Cs2AgBr2I has a bandgap of around 3.53 eV.

The valence and conduction bands of C5H6IN3O2 are separated by about 2.53 eV.

The bandgap in LiIn(IO3)4 amounts to approximately 4.27 eV.

Another example is silver tetraiodobismuthate, with a bandgap of around 1.72 eV.

Cadmium iodide (CdI2) has a wider bandgap (3.5 eV) than Pb0.1Cd0.9I2 (2.96 eV).

Take the bandgap of Cs2TiBr2I4 to be about 1.04 eV.

For thallium lead triiodide, the bandgap is 2.3 eV.

Cs3ZnI5 has a 4.33 eV bandgap.

Vanadium triiodide (VI3) has a 0.7 eV bandgap.